Reported measurements

CoO (Fm-3m) by measurement -> formation enthalpy -237.9 kJ/mol
Ca14Si19 (R-3c, give or take 0.024, at 298 K, from vapour pressures by Knudsen effusion) by measurement -> formation enthalpy -1500 kJ/mol
Co2TiGa (Fm-3m, give or take 0.027, at 298 K, by direct synthesis calorimetry) by measurement -> formation enthalpy -217 kJ/mol
KFeO2 (Pbca, 298 K) by measurement -> formation enthalpy -691 kJ/mol
Ni2MnGa (Fm-3m, give or take 0.04, by high-temperature direct reaction calorimetry) by measurement -> formation enthalpy -119 kJ/mol
GeO2 (P3121, at 298 K, by fluorine reaction calorimetry) by measurement -> formation enthalpy -554.6 kJ/mol
WS2 (P63/mmc) by measurement -> formation enthalpy -259.4 kJ/mol
ZrPd3 (P63/mmc) by measurement -> formation enthalpy -338 kJ/mol
ZrNi (Cmcm, give or take 0.016, by direct synthesis calorimetry) by measurement -> formation enthalpy -101 kJ/mol
HgCl2 (Pnma, 298 K) by measurement -> formation enthalpy -220 kJ/mol
CdCl2 (R-3m, 298 K) by measurement -> formation enthalpy -391 kJ/mol
BaBr2 (Pnma) by measurement -> formation enthalpy -757.2 kJ/mol
NiBr2 (R-3m, 298 K) by measurement -> formation enthalpy -212.1 kJ/mol
Cu10Ni49Sn41 (P63/mmc, 298 K) by measurement -> formation enthalpy -2890 kJ/mol
TiN (Fm-3m, 298 K) by measurement -> formation enthalpy -338.1 kJ/mol
ZrCl4 (P2/c, powder) by measurement -> formation enthalpy -981.7 kJ/mol
DyFeO3 (Pnma) by measurement -> formation enthalpy -1379 kJ/mol
LaClO (P4/nmm, powder, 298 K) by measurement -> formation enthalpy -1005 kJ/mol
CdAl2O4 (Fd-3m, 298 K) by measurement -> formation enthalpy -1917 kJ/mol
NaNO3 (R-3c, at 298 K, from a table of selected values) by measurement -> formation enthalpy -470 kJ/mol
CaSi2O5 (P-1, by high-temperature oxide melt calorimetry) by measurement -> formation enthalpy -2483 kJ/mol
OsO2 (P42/mnm, 298.15 K) by measurement -> formation enthalpy -295.8 kJ/mol
MnB2 (P6/mmm, 298 K) by measurement -> formation enthalpy -63.3 kJ/mol
BeO (P63mc, 298 K) by measurement -> formation enthalpy -609.4 kJ/mol
TaF5 (C2/m, at 298 K) by measurement -> formation enthalpy -1903 kJ/mol
OsO4 (C2/c, 298 K) by measurement -> formation enthalpy -394 kJ/mol
Cs2MoO4 (Pnma, 298 K) by measurement -> formation enthalpy -1510 kJ/mol
BP (F-43m, give or take 0.024, from β-rhombohedral boron and white phosphorus, at 298 K, by fluorine combustion calorimetry) by measurement -> formation enthalpy -115 kJ/mol
CaMg2 (P63/mmc, by acid solution calorimetry) by measurement -> formation enthalpy -39.4 kJ/mol
Cs2NaErCl6 (Fm-3m, ideal cryolite (elpasolite), cubic, 298 K) by measurement -> formation enthalpy -2405 kJ/mol
NbCl5 (C2/m, at 298 K) by measurement -> formation enthalpy -797.7 kJ/mol
KI (Fm-3m, 298 K) by measurement -> formation enthalpy -330 kJ/mol